K₃AgSn₃Se₈ has a band gap of 1.8 eV. What is the band gap of Ag₂SeO₃? It is 3.72 eV. Ba₂YInSe₅ has a 2.31 eV band gap. The band gap of CsAgSe₄ (1.63 eV) is narrower than that of ZnSe (2.7 eV). For Tl₂Hg₃Se₄, Eg = 1.57 eV. Mg(ScSe₂)₂ is characterized by a band gap of 2.3 eV. RuSe₂ is characterized by a band gap of about 0.9 eV. Consider Cu₂Se, which has a band gap of around 1.2 eV. The accepted value for the band gap of Ga2.5As1.5Se1.5 is around 1.6 eV.